ScNb(PbO₃)₂
Band gap: 3.2 eV

CsNdNb₂O₇
Band gap: 3.64 eV

NbBe₂
Band gap: 0 eV

Nb₃Pt
Band gap: 0 eV

NbNi₂Sn
Band gap: 0 eV

NbAs
Band gap: 0 eV

NbN0.8
Band gap: 0 eV

NbPS
Band gap: 0 eV

CsCa₂Nb₃O₁₀
Band gap: 3.65 eV

NbSn₂
Band gap: 0 eV